Experimental results

As measured, Cu2ZnSn0.4Ge0.6Se4 (I-4) is found to have a unit cell of a = 5.648 Å, c = 11.17 Å. As measured, SrZrO3 (Pnma) is found to have a unit cell of a = 5.817 Å, b = 8.205 Å, c = 5.796 Å. As measured, CaSnAu (Pnma) is found to have a unit cell of a = 36.903 Å, b = 4.705 Å, c = 8.136 Å, 23.54 Å³ per atom. CdS (P63mc) was studied experimentally, and its unit cell equals a = 4.139 Å, c = 6.719 Å. SrFe2As2 (I4/mmm) was studied experimentally, and its unit cell equals a = 3.924 Å, c = 12.364 Å, 19.04 Å³ per atom. As measured, ScCuO2 (P63/mmc, 200 K) is found to have a unit cell of a = 3.217 Å, c = 11.405 Å, 12.78 Å³ per atom. As measured, BaLa2MnS5 (I4/mcm) is found to have a unit cell of a = 7.997 Å, c = 13.854 Å, 24.61 Å³ per atom. As measured, Cs2PoBr6 (Fm-3m) is found to have a unit cell of a = 10.99 Å, 36.87 Å³ per atom.